Bandgap
- MnAs3H4S6N: 2.08 eV
- purple plague: 0 eV
- AuGa: 0 eV
- AuAl: 0 eV
- Au2Bi: 0 eV
- UAu2In: 0 eV
- AuSn: 0 eV
- SrAuSi3: 0 eV
- CeAu2Si2: 0 eV
- gold monoselenide: 0.6 eV